Zn₂GeO₄'s band gap is approximately 4.68 eV.

Cd0.877Zn0.123Te possesses a band gap of about 1.58 eV.

With a band gap of about 1.51 eV, LiZnAs is a semiconductor.

Li0.95Zn0.05Ge1.95Ga0.05N3 is characterized by a band gap of 3.81 eV.

The valence and conduction bands of Zn0.97Cd0.03Se are separated by around 2.66 eV.

ZnO and ZnTm₂S₄ have band gaps of 3.35 and 3.6 eV, respectively.

Zn0.24Ga0.76N0.76O0.24 is characterized by a band gap of 2.78 eV.

BaZnBi₂ has no band gap: it is a metal.

The band gap in ZnTa₂O₆ amounts to 4.36 eV.